Table 3. Band gap of some solids
Material	Eg (eV)
NaBr	7.5
Cu3NbS3.2Se0.8	2.43
Pb2Nb2Se4O15	3.15
NbSe2	0
Nb3Cl8	1.12
La3NbO7	3.9